Band gap
- BeAu: 0 eV
- Be13Eu: 0 eV
- Cd0.97Be0.03Te: 1.61 eV
- BeS: 5.5 eV
- CrBe12: 0 eV
- Cd0.95Be0.05Te: 1.64 eV